Some typical values of the band gap are 0 eV for CoB, 4.66 eV for Ba2ScTaO6, 3.63 eV for Ba3S(GeOS3) and 3.33 eV for BaLa2Ti3O10.